BaScCuS3 has a 2.06 eV band gap. For RbEuAsS3, the band gap is approximately 2.0 eV. The band gap is 2.62 eV in Nd4(GeS4)3, against 1.88 eV in BiSBr.